| Compound | $E_g$ (eV) |
|---|---|
| BeSe | 4.2 |
| NH4Be2BO3F2 | 8.12 |